CuSeTe has no forbidden gap: it is a metal. Cuprous aluminum tetrabromide (CuAlBr4) is characterized by a forbidden gap of around 4.39 eV.